| Material | E_g (eV) |
|---|---|
| LiMgN | 3.3 |
| Ti4AlN3 | 0 |
| Nb3Al2N | 0 |
| BaZrN2 | 1.97 |
| Li0.1Zn0.9Ge1.1Ga0.9N3 | 3.1 |
| SrNbO2N | 1.8 |